Potassium nickel trifluoride is characterized by a band gap of around 6.2 eV.

LaS0.813Se0.187F is characterized by a band gap of 2.53 eV.

The conduction band of potassium calcium trifluoride (KCaF₃) lies 10.86 eV above its valence band.

Manganous fluoride is an insulator whose band gap is around 9.0 eV.